How wide is the band gap in DyNiSb? It's 0.13 eV. The band gap of La2NiGe3 is 0 eV, as it is metallic.